Ag2SO4
Band-gap energy: 3.86 eV

NaAl(MoO4)2
Band-gap energy: 4.5 eV

Lu2NiMnO6
Band-gap energy: 1.56 eV

CaTiO3
Band-gap energy: 3.5 eV